Reported measurements

Experiment gives Li1.884Si1.885B0.115O4.884 (Ccc2) a unit cell of a = 5.814 Å, b = 14.572 Å, c = 4.764 Å.
Experiment gives Ba2Si3O8 (P21) a unit cell of 15.67 Å³ per atom.
Experiment gives Cs2AgBiBr6 (Fm-3m, powder, 293 K) a unit cell of a = 11.29 Å.
Experiments find that ZrTi2O (Cmmm) has a unit cell of a = 4.838 Å, b = 8.147 Å, c = 6.107 Å, 15.04 Å³ per atom.